| Crystal | Band gap (eV) |
|---|---|
| RbZnAgS2 | 2.05 |
| RbTaN2 | 2.5 |
| RbPb2Br5 | 3.51 |
| Rb2TeBr6 | 2.19 |
| Rb2Au2I6 | 1.11 |
| Rb4GeP4Se12 | 2.0 |